What is the band gap of Si2Al4O4N4? It is approximately 5.0 eV. LiSi2N3 is an insulator with a band gap of around 6.4 eV. TiN is metallic, so its band gap is 0 eV. ZnGa2GeN4 is a wide-gap material. Its band gap is around 3.02 eV. Cd2NF's band gap is approximately 2.48 eV. The band gap of CuH3C4IN is 2.28 eV. The band gap in BC2N amounts to 2.0 eV. Li0.5Zn0.5Ge1.5Ga0.5N3's band gap is 3.27 eV. The accepted value for the band gap of SrCaTa2(NO2)2 is 2.35 eV. For YN, $E_g$ = 1.5 eV.